KCeSiS4
Band gap: 2.68 eV

K2SiF6
Band gap: 9.6 eV